Li3Sb (Fm-3m, between Li₃Sb and Li₂Sb, at room temperature, from plateaus in the voltage curve, for Li) was studied experimentally, and its electrode voltage equals 0.948 V.